Table 9. Bandgap of some solids
Material	E_g (eV)
C14H14N2O2	2.5
NaH4C3N3O4	5.06
CeRh3C	0
CdHgC4(SN)4	3.27
Ta2AlC	0
Ce2C3	0
MgNi3C	0
YCoC	0
C26H16	1.4
Sc3NiC4	0